Another example is Cu3LiSn2O6, with a band gap of approximately 2.2 eV. The band gap of Bi2Ti4O11 is 3.24 eV.